NpNiSi2
Band gap: 0 eV

Np
Band gap: 0 eV

NpRh3
Band gap: 0 eV

BaTa2O6
Band gap: 4.1 eV

Mn2V2O7
Band gap: 1.75 eV

Sr0.95Ti0.95Cu0.05O3
Band gap: 3.27 eV

DyOBr
Band gap: 5.41 eV

ZnMoO4
Band gap: 3.22 eV

Cu3NaSn2O6
Band gap: 2.2 eV

OV3Zr3
Band gap: 0 eV